La3In is a metal, with no bandgap. With a bandgap of approximately 3.45 eV, Li2In2GeS6 is a wide-gap material. TmIn3 is metallic, so its bandgap is 0 eV. TlInGe2Se6 is known to have a bandgap of approximately 2.38 eV. YPtIn is a metallic conductor, and has no bandgap. What is the bandgap of CeIn3? It has none, as it is a metal. CaPtIn2 is a metal, with no bandgap. TlInTe2 is a semiconductor with a bandgap of 0.86 eV. In2O3 has a 2.8 eV bandgap. Consider Ga1.2In0.8O3, which has a bandgap of 3.82 eV.